For Co₄Sc₅Si₁₀, the energy gap is zero.

Co is a metal, with no energy gap.